Laboratory data

Q: What unit cell has been measured for Cd0.68Mg0.32O (Fm-3m, rocksalt)?
A: a = 4.564 Å.

Task: give the experimental result for Ba0.936Ca0.064Si2 (Pnma, 295 K).
Answer: unit cell a = 8.853 Å, b = 6.687 Å, c = 11.465 Å

Task: give the experimental result for Sm2SbO2 (I4/mmm, 293 K).
Answer: unit cell a = 3.922 Å

Q: What unit cell has been measured for Mg0.880Fe0.106Si1.007O3 (Pnma)?
A: b = 6.905 Å.

Q: What unit cell has been measured for Co1.6Fe1.4Si (Fm-3m, 295 K)?
A: a = 5.64 Å.

Q: What unit cell has been measured for Sb2CS3NF11 (P-1, 123 K)?
A: 17.04 Å³ per atom.

Task: give the experimental result for Li6CoCl8 (Fm-3m).
Answer: unit cell a = 10.258 Å, 17.99 Å³ per atom

Q: What unit cell has been measured for Ti0.988Co1.012 (Pm-3m)?
A: a = 2.992 Å.